$E_g$(scandium(III) sulfide) = 2.8 eV.

Another example is Cu₂MgSiS₄, with an energy gap of around 3.2 eV.

Cu₂MgSn₃S₈ has a 1.65 eV energy gap.

AgBi(PS₃)₂'s energy gap is around 1.7 eV.